The band gap is 10.3 eV in lithium yttrium tetrafluoride (LiYF4), against 2.53 eV in gadolinium fluorosulfide (GdSF).

EuZrS3 is a semiconductor. Its band gap is about 1.09 eV.

Europium is a metal, with no band gap.

Eu3In2P4 is a semiconductor whose band gap is 0.5 eV.

For EuCu2SnSe4, $E_g$ = 1.55 eV.

The valence and conduction bands of Eu(MgBi)2 are separated by approximately 0.3 eV.

EuScCuS3 has a 1.63 eV band gap.

RbEuAsS3's band gap is 2.0 eV.

EuV2BiO8 has a band gap of approximately 2.64 eV.